The forbidden gap is 0.7 eV for Mn15Si26, 0 eV for praseodymium monosilicide (PrSi), 0 eV for SiZr3, 0 eV for NbReSi, 2.5 eV for Y4Si3S12, 0.85 eV for iron disilicide, 1.08 eV for Ru2Si3 (orthorhombic), 2.34 eV for Ce2SiS5, 0.75 eV for Mg2Ge0.4Si0.6 and 0 eV for ScRuSi.